H9PbC6S2BrO10 (P21/c, 295 K) | experimental | unit cell 11.46 Å³ per atom